For Ba₃S(GeOS₃), E_g = 3.63 eV.

What is the bandgap of Lu(FeGe)₂? It has none, as it is a metal.